The bandgap of magnesium silicon nitride (MgSiN2) is approximately 5.6 eV. For SiSn2S4, E_g = 2.0 eV. Si3(BiO3)4 has a 4.35 eV bandgap. Yttrium disilicide is a metal, with no bandgap.